AgIn0.95Sn0.05O2 is a semiconductor with an energy gap of around 2.05 eV.

For hexaindium heptasulfide (In₆S₇), the energy gap is about 0.64 eV.

Indium(III) oxide is a semiconductor whose energy gap is approximately 2.8 eV.

For CuCd₂InSe₄, the energy gap is around 1.05 eV.

Ga0.2In0.8P and indium germanate have energy gaps of 1.54 and 4.43 eV, respectively.

The accepted value for the energy gap of AgIn₅Se₈ is 1.1 eV.

URhIn₅ is a metal (E_g = 0 eV).

InSb₂S₄Cl is a semiconductor. Its energy gap is 1.8 eV.

Al0.66In1.34Se3 has an energy gap of 2.2 eV.